The accepted value for the band gap of Sr3Ti2O7 is 3.2 eV.

Pb2V2Se2O11 has a 2.39 eV band gap.

Pb2.2Sn0.8O4's band gap is approximately 2.5 eV.

The conduction band of Bi2Pd(SeO3)4 lies approximately 2.06 eV above its valence band.

AgRhO2 is known to have a band gap of 1.7 eV.

Zinc metavanadate possesses a band gap of approximately 2.09 eV.

Barium metaniobate possesses a band gap of around 3.77 eV.

Ca3SiO's band gap is around 0.87 eV.

The band gap in bismuth manganite amounts to approximately 0.9 eV.

Another example is BiCuSeO, with a band gap of 0.8 eV.